Some typical values of the band gap are 1.55 eV for Cu2BaSnSe3S, 2.21 eV for CuAl0.5Ga0.5Se2, 2.35 eV for copper tantalum selenide, 2.2 eV for LaSeF (P4/nmm), 0.79 eV for Ba3Sn0.87Bi2.13Se8, 0.6 eV for silver bismuth selenide, 0.31 eV for Cu3SbSe4, 3.12 eV for NbAgSe2O7, 1.99 eV for In0.4Ga1.6HgSe4 and 2.35 eV for LaFS0.51Se0.49.